{"formula": "MnPt0.5Ir0.5Sn (F-43m, cubic half-Heusler, for Mn, 2 K)", "source": "measured", "ordered moment [μB]": 3.17}
{"formula": "Sr3Fe2O5Br2 (I4/mmm, powder, for Fe, 4 K)", "source": "measured", "ordered moment [μB]": 4.08}
{"formula": "YbPd2Sn (Fm-3m, for Yb)", "source": "measured", "ordered moment [μB]": 1.6}
{"formula": "FeF2 (P42/mnm, powder, rutile, for Fe)", "source": "measured", "ordered moment [μB]": 4.05}
{"formula": "Cr2O3 (R-3c, for Cr)", "source": "measured", "ordered moment [μB]": 2.48}
{"formula": "LaNi3.6Fe1.4 (P6/mmm, for Ni, 20 K)", "source": "measured", "ordered moment [μB]": 0.48}
{"formula": "V2O3 (Ia-3, powder, cubic bixbyite, for V, 4 K)", "source": "measured", "ordered moment [μB]": 0.71}
{"formula": "UGe2 (Cmmm, orthorhombic, for U)", "source": "measured", "ordered moment [μB]": 1.4}
{"formula": "FeNi3 (Pm-3m, reduced to 0 K, for Ni)", "source": "measured", "ordered moment [μB]": 0.62}
{"formula": "CaMnBi2 (P4/nmm, for Mn, 50 K)", "source": "measured", "ordered moment [μB]": 3.68}
{"formula": "KNiAsO4 (R-3, powder, for Ni)", "source": "measured", "ordered moment [μB]": 1.8}
{"formula": "Yb2Sn2O7 (Fd-3m, at 0.052 K, by neutron diffraction, on a powder, for Yb)", "source": "measured", "ordered moment [μB]": 1.1}
{"formula": "La2TiCoO6 (P21/c, powder, for Co, 1.5 K)", "source": "measured", "ordered moment [μB]": 2.88}
{"formula": "Nd1.8La0.2Zr2O7 (Fd-3m, pyrochlore, for Nd)", "source": "measured", "ordered moment [μB]": 1.27}
{"formula": "Ba2LuRuO6 (Fm-3m, by neutron diffraction, for Ru)", "source": "measured", "ordered moment [μB]": 2.06}
{"formula": "CsMnI3 (P63/mmc, powder, for Mn)", "source": "measured", "ordered moment [μB]": 3.7}
{"formula": "YCo3 (R-3m, for Co)", "source": "measured", "ordered moment [μB]": 0.55}
{"formula": "ErIr2Si2 (I4/mmm, for Er)", "source": "measured", "ordered moment [μB]": 8.76}
{"formula": "NdFe3(BO3)4 (R32, trigonal huntite-type, for Fe, 5 K)", "source": "measured", "ordered moment [μB]": 4.22}
{"formula": "Tb2Ni3Si5 (Ibam, polycrystal, for Tb, 2 K)", "source": "measured", "ordered moment [μB]": 7.87}
{"formula": "BaNiF4 (Cmc21, powder, for Ni, 4.2 K)", "source": "measured", "ordered moment [μB]": 1.96}
{"formula": "GeNiU (Pnma, for each U atom, at 20 K, by magnetic structure refinement, on a single crystal, for U)", "source": "measured", "ordered moment [μB]": 0.91}
{"formula": "Sr3Ru1.94Fe0.06O7 (Ccce, doped, bilayer Ruddlesden-Popper, for Ru)", "source": "measured", "ordered moment [μB]": 0.5}
{"formula": "Gd2Ir2O7 (Fd-3m, powder, pyrochlore, for Ir)", "source": "measured", "ordered moment [μB]": 0.3}